How wide is the energy gap in CaMg1.42Zn0.58N2? It's 2.8 eV.

E_g(CaMg2AlN3) = 3.54 eV.

E_g(Mg3Sb1.5Bi0.5) = 0.28 eV.

The energy gap of Mg3N2 is approximately 2.8 eV.